Cs2InP2S7's band gap is approximately 3.24 eV.

Cs2AgF4 is a semiconductor with a band gap of 2.2 eV.

For cesium copper tribromide, Eg = 1.8 eV.

The conduction band of Cs2CdSn3Se8 lies approximately 2.16 eV above its valence band.

The band gap in Cs2SnI5.28Cl0.72 amounts to 1.38 eV.

CsGeB3O7 is characterized by a band gap of 5.76 eV.